Experimental results

Experiments find that SmRh2Si2 (I4/mmm) has a unit cell of a = 4.055 Å, c = 10.04 Å.
Experiments find that ThCl3O8 (P-1, 298 K) has a unit cell of 23.82 Å³ per atom.
Experiments find that TbAu3Al7 (R-3c, 295 K) has a unit cell of c = 20.965 Å.
Experiments find that C8H7Cl4N2O2 (P21/m, 100 K) has a unit cell of 11.99 Å³ per atom.
Experiment gives K2Cu3S3O13 (C2/c) a unit cell of 14.27 Å³ per atom.
Experiments find that ScNiGe (Pnma) has a unit cell of a = 6.454 Å, b = 4.071 Å, c = 7.068 Å.
Experiments find that Cs2Ga2Se5 (C2/c, powder, 293 K) has a unit cell of c = 13.012 Å.
Experiment gives Te2SO7 (Pmn21) a unit cell of a = 8.88 Å, b = 6.937 Å, c = 4.654 Å, 14.33 Å³ per atom.
Experiment gives Al2Se3 (Cc) a unit cell of 24.63 Å³ per atom.
Experiments find that K2PtCl6 (Fm-3m, powder, 298 K) has a unit cell of a = 9.755 Å.
Experiment gives MnRuAs (P-62m) a unit cell of a = 6.518 Å, c = 3.619 Å.
Experiments find that LiNa2(NH2)3 (P42/m, powder) has a unit cell of a = 6.278 Å, c = 11.142 Å.
Experiment gives PdAsSe (P213) a unit cell of a = 6.095 Å.
Experiment gives H11C6S7N (Pna21, 293 K) a unit cell of a = 12.099 Å, b = 7.654 Å, c = 14.849 Å, 13.75 Å³ per atom.
Experiment gives K3Ag2F7 (Ccce, 293 K) a unit cell of a = 6.34 Å, b = 20.812 Å, c = 6.213 Å, 17.08 Å³ per atom.
Experiment gives Sr2LuRuO6 (P21/c) a unit cell of 13.36 Å³ per atom.